Task: give the experimental result for TbPO4 (I41/amd, in a phase distorted from the tetragonal one, by optical absorption spectroscopy, on a single crystal, at low temperature).
Answer: magnetic order antiferromagnetic

Q: What magnetic order has been measured for DyAs (Fm-3m, at 0.4 K, from the magnetoresistance, on a film)?
A: antiferromagnetic.

Task: give the experimental result for Sr2YbRuO6 (P21/c, powder, monoclinic double perovskite, 10 K).
Answer: magnetic order antiferromagnetic

Q: What magnetic order has been measured for EuCd2As2 (P-3m1, trigonal layered)?
A: antiferromagnetic.

Q: What magnetic order has been measured for CoBr2 (P-3m1, with ferromagnetic layers stacked antiferromagnetically, by neutron diffraction, at low temperature)?
A: antiferromagnetic.

Task: give the experimental result for GdCo2Zn20 (Fd-3m, cubic CeCr2Al20 type).
Answer: magnetic order antiferromagnetic

Q: What magnetic order has been measured for TmMn6Sn6 (P6/mmm, of the Mn moments, for Mn)?
A: antiferromagnetic.

Q: What magnetic order has been measured for CuInNd (P-62m, by magnetic susceptibility)?
A: antiferromagnetic.

Task: give the experimental result for YVO3 (P21/c, monoclinic intermediate phase P21/b).
Answer: magnetic order antiferromagnetic

Task: give the experimental result for DyMgSn (I4/mmm, in an incommensurate, modulated pattern, by neutron diffraction, on a powder).
Answer: magnetic order antiferromagnetic

Task: give the experimental result for CeIrSi3 (I4mm, at low temperature).
Answer: magnetic order antiferromagnetic

Task: give the experimental result for CdCr2S4 (Fd-3m, normal cubic spinel, 2 K).
Answer: magnetic order ferromagnetic

Q: What magnetic order has been measured for Mn7O12Sr (R-3, in a helix of constant moment and modulated helicity, at 1.5 K, by neutron diffraction, on a powder)?
A: antiferromagnetic.

Q: What magnetic order has been measured for VAs (Pnma)?
A: none.

Q: What magnetic order has been measured for Mn3Fe2Si3 (P63/mcm, powder, hexagonal Mn5Si3-type, AF2 and AF1, orthohexagonal setting)?
A: antiferromagnetic.

Q: What magnetic order has been measured for GePdU (Pnma, below 28 K)?
A: ferromagnetic.

Q: What magnetic order has been measured for PtSnTb (P-62m, down to 1.8 K, from magnetisation and heat capacity, on a polycrystal)?
A: antiferromagnetic.

Task: give the experimental result for GdInO3 (P63cm, down to 1.8 K, from the magnetisation).
Answer: magnetic order antiferromagnetic

Q: What magnetic order has been measured for FeS (P-62c, with planes of opposite spin alternating along c)?
A: antiferromagnetic.

Task: give the experimental result for NaNiF3 (Cmcm, at low temperature).
Answer: magnetic order antiferromagnetic

Q: What magnetic order has been measured for GaMo4Se8 (R3m, with a cycloidal phase, down to 2 K, by magnetometry, on a polycrystal)?
A: ferromagnetic.

Q: What magnetic order has been measured for Cs2AgF4 (Cmce, at 5 K, by SQUID magnetometry, on a powder)?
A: ferromagnetic.

Q: What magnetic order has been measured for ErAl2Ge2 (P-3m1, at 2 K, from the magnetisation, on a single crystal)?
A: antiferromagnetic.

Q: What magnetic order has been measured for Sc6Ni16Si7 (Fm-3m, down to 5 K, from the magnetic susceptibility, on a polycrystal)?
A: none.